Measured properties

formula & method & unit cell \\
\hline
Cs2Mo15S19 (R-3c, 293 K) & experiment & a = 9.501 Å, c = 56.42 Å, 20.42 Å³ per atom \\
Na2GeO3 (Cmc21) & experiment & a = 10.845 Å, b = 6.224 Å, c = 4.918 Å, 13.83 Å³ per atom \\
CsHg5Cl11 (C2/m) & experiment & 28.81 Å³ per atom \\
CeSnPt (Pnma) & experiment & a = 7.463 Å, b = 4.628 Å, c = 8.016 Å \\